LiLa3SnS7
Gap: 2.4 eV

LaCoPO
Gap: 0 eV

LaNbO4
Gap: 4.35 eV

CsLaGeS4
Gap: 3.6 eV